Values from experiment

compound, source, unit cell
"DyI3 (R-3, powder)", experimental, c = 20.833 Å
SrSi2Ag2 (I4/mmm), experimental, "a = 4.38 Å, c = 10.48 Å, 20.11 Å³ per atom"
"LuAu3Al7 (R-3c, 295 K)", experimental, a = 7.991 Å
HgH4C4(NCl)2 (P21/m), experimental, "a = 3.818 Å, b = 13.168 Å, c = 7.077 Å"
"Co3Se4 (C2/m, powder)", experimental, "a = 12.1 Å, b = 3.57 Å, c = 6.18 Å"
NbCo2B3 (Pnma), experimental, "a = 5.371 Å, b = 3.244 Å, c = 12.415 Å"
"NiH8Cl2O4 (P21/c, 295 K)", experimental, 10.10 Å³ per atom
Hf3Ir5B2 (P4/mbm), experimental, "a = 9.264 Å, c = 3.307 Å"
"SnH5C3I3N (Cm, 293 K)", experimental, 19.84 Å³ per atom
Cu1.08Mn0.93As0.99 (P4/nmm), experimental, "a = 3.808 Å, c = 6.345 Å"
"Na3CoN6O12 (R-3, 293 K)", experimental, "a = 7.806 Å, c = 14.867 Å, 11.89 Å³ per atom"
"Mg0.962Al0.098Si0.94O2.989 (Pnma, doped, orthorhombic distorted perovskite, 300 K)", experimental, "a = 4.933 Å, b = 6.911 Å, c = 4.78 Å"
"H7C6N2ClO2 (P-1, 170 K)", experimental, 10.72 Å³ per atom
"Sr2MgMoO6 (P-1, powder)", experimental, a = 5.569 Å
Ti4Tl2O9 (C2/m), experimental, 13.78 Å³ per atom
"ZnH10C4O6 (C2/c, 110 K)", experimental, 9.60 Å³ per atom
CdTe0.94S0.06 (F-43m), experimental, a = 6.459 Å
"Na3SbS4 (P-421c, powder, 298 K)", experimental, "a = 7.167 Å, c = 7.299 Å"
"HCSN (Pbca, 296 K)", experimental, "a = 8.249 Å, b = 13.075 Å, c = 8.623 Å, 14.53 Å³ per atom"
Ag0.67Al0.33 (P63/mmc), experimental, "a = 2.878 Å, c = 4.615 Å"
"LuPdSb (F-43m, polycrystal)", experimental, a = 6.452 Å
"CS2N2Cl (P-1, 293 K)", experimental, 18.45 Å³ per atom
Sm2Si3Ni (P6/mmm), experimental, "a = 4.002 Å, c = 4.16 Å"
"C5H2Br2N (P-1, 110 K)", experimental, 15.48 Å³ per atom
Li0.25Ag0.75GaSe2 (I-42d), experimental, "a = 5.956 Å, c = 10.829 Å"
"C5H5O2N3 (P-1, 298 K)", experimental, 9.69 Å³ per atom
"B5PbO8F (Pbca, 296 K)", experimental, "a = 9.108 Å, b = 13.576 Å, c = 10.885 Å, 11.22 Å³ per atom"
Zn0.86Mg0.14Se (F-43m), experimental, a = 5.701 Å
Ag7Hf6F31 (R-3), experimental, "a = 13.938 Å, c = 9.787 Å"
"SrPd2P2 (I4/mmm, powder)", experimental, "a = 4.234 Å, c = 9.691 Å"
"Y3Sn3Au7 (P63/m, 293 K)", experimental, "a = 8.148 Å, c = 9.394 Å, 20.77 Å³ per atom"
"C5H6O3N2 (P21/c, 290 K)", experimental, 10.14 Å³ per atom